| Material | $E_g$ (eV) |
|---|---|
| CsZnPrTe3 | 2.12 |
| RbZn2BO3Cl2 | 6.26 |
| BaZnSnSe4 | 1.88 |
| YZn | 0 |
| Zn0.59Be0.41Se | 3.64 |
| ZnS2 | 2.7 |